platinum diantimonide (PtSb2)
Band gap: 0.1 eV

Pt3In2
Band gap: 0 eV

NiPtSi
Band gap: 0 eV

Ge12Pt4Th
Band gap: 0 eV

rubidium hexaiodoplatinate(IV)
Band gap: 1.33 eV

platinum diarsenide (PtAs2)
Band gap: 0.5 eV

ScPt2
Band gap: 0 eV

Tl2Pt3
Band gap: 0 eV

PtTh
Band gap: 0 eV

platinum monosulfide (PtS)
Band gap: 0.64 eV